The band gap is 2.67 eV for calcium pyrovanadate, 0.6 eV for divanadium trioxide, 2.24 eV for vanadia (V2O5), 3.64 eV for Lu0.5Dy0.5VO4, 3.16 eV for Ti0.997V0.003O2 and 1.8 eV for BiMnVO5.